BaCo2As2
Band gap: 0 eV

Ba3In2O5Cu2S0.5Se1.5
Band gap: 1.44 eV